Reported measurements

- ReB2 (P63/mmc, powder, 298 K): Lattice constant a under a quasi-hydrostatic pressure of 19.3 GPa at 25 degC (2.8991 A at ambient pressure): value (experimental) 2.8399 A
- C22H14 (P-1, powder): Spacing d001 of the herringbone layers of pentacene at 9.07 GPa hydrostatic pressure, down from 14.179 A at ambient pressure: value (experimental) 13.371 A
- CaSiO3 (P-1): Mean (Si,Ge)-O bond length at tetrahedral site T3 (44.2% Ge on that site) in wollastonite with 25% of all Si replaced by Ge; an average over Si and Ge: value (experimental) 1.681 A
- NO2 (Im-3): Observed (110) lattice-plane spacing of cubic Im-3 alpha-N2O4 compressed to 6.2 GPa (the cubic lattice constant fitted to ten reflections is 7.178 A, against 7.77 A at ambient pressure and -40 degC in earlier work): value (experimental) 5.073 A